| Material | $E_g$ (eV) |
|---|---|
| OsP2 | 1.2 |
| Pa | 0 |
| PbTa4O11 | 3.8 |
| ZnGa6Pb5S15 | 2.32 |